Energy gap
- MgZn3Te4: 2.4 eV
- ZnSc2S2.8Se1.2: 1.83 eV